{"formula": "Ga0.47In0.53As (F-43m, 298 to 673 K)", "source": "lab-measured", "linear thermal expansion coefficient [10⁻⁶/K]": 5.66}
{"formula": "Yb (Fm-3m, 295 K)", "source": "lab-measured", "linear thermal expansion coefficient [10⁻⁶/K]": 26.3}
{"formula": "LiIO3 (P63, along c, 298 K)", "source": "lab-measured", "linear thermal expansion coefficient [10⁻⁶/K]": 48}
{"formula": "Na3NpO4 (Fmmm, powder, along a, 298 to 973 K)", "source": "lab-measured", "linear thermal expansion coefficient [10⁻⁶/K]": 12.8}
{"formula": "MnO2 (P42/mnm, powder, 298 to 673 K)", "source": "lab-measured", "linear thermal expansion coefficient [10⁻⁶/K]": 8.53}
{"formula": "Mo (Im-3m, polycrystal, 298 to 373 K)", "source": "lab-measured", "linear thermal expansion coefficient [10⁻⁶/K]": 5.2}
{"formula": "CsCl (Pm-3m, 295 K)", "source": "lab-measured", "linear thermal expansion coefficient [10⁻⁶/K]": 46.3}
{"formula": "Nd (P63/mmc, along c, 295 K)", "source": "lab-measured", "linear thermal expansion coefficient [10⁻⁶/K]": 13.5}
{"formula": "Bi (R-3m, polycrystal, 298 K)", "source": "lab-measured", "linear thermal expansion coefficient [10⁻⁶/K]": 13.4}
{"formula": "Bi6Te2O15 (Pnma, powder, orthorhombic pingguite, along c, 298 K)", "source": "lab-measured", "linear thermal expansion coefficient [10⁻⁶/K]": 10.7}
{"formula": "MgScAlO4 (R-3m, along c, 273 K)", "source": "lab-measured", "linear thermal expansion coefficient [10⁻⁶/K]": 12.64}
{"formula": "Y5.64Yb0.3Er0.06WO12 (R-3, 303 to 573 K)", "source": "lab-measured", "linear thermal expansion coefficient [10⁻⁶/K]": 10}
{"formula": "InAs (F-43m, 300 K)", "source": "lab-measured", "linear thermal expansion coefficient [10⁻⁶/K]": 4.52}
{"formula": "NaCrO2 (R-3m, powder, O3-type layered, along c, 300 K)", "source": "lab-measured", "linear thermal expansion coefficient [10⁻⁶/K]": 15.2}
{"formula": "AlN (P63mc, in the basal plane, at 300 K)", "source": "lab-measured", "linear thermal expansion coefficient [10⁻⁶/K]": 3.04}
{"formula": "Na (Im-3m, 293 K)", "source": "lab-measured", "linear thermal expansion coefficient [10⁻⁶/K]": 68.8}
{"formula": "AlHO2 (Pnma, along c, 300 K)", "source": "lab-measured", "linear thermal expansion coefficient [10⁻⁶/K]": 9.03}
{"formula": "Ti3GeC2 (P63/mmc, powder, along c, 298 to 1073 K)", "source": "lab-measured", "linear thermal expansion coefficient [10⁻⁶/K]": 9.7}
{"formula": "Ho (P63/mmc, polycrystal, 295 K)", "source": "lab-measured", "linear thermal expansion coefficient [10⁻⁶/K]": 11.2}
{"formula": "PbTe (Fm-3m, 300 K)", "source": "lab-measured", "linear thermal expansion coefficient [10⁻⁶/K]": 19.8}
{"formula": "ThUO4 (Fm-3m, 299 to 1273 K)", "source": "lab-measured", "linear thermal expansion coefficient [10⁻⁶/K]": 10.18}
{"formula": "Cd(CN)2 (Pn-3m, powder, 250 to 300 K)", "source": "lab-measured", "linear thermal expansion coefficient [10⁻⁶/K]": -20.3}
{"formula": "Cu (Fm-3m, polycrystal, 323.15 K)", "source": "lab-measured", "linear thermal expansion coefficient [10⁻⁶/K]": 16.71}
{"formula": "Mg(HO)2 (P-3m1, powder, 295 K)", "source": "lab-measured", "linear thermal expansion coefficient [10⁻⁶/K]": 22.5}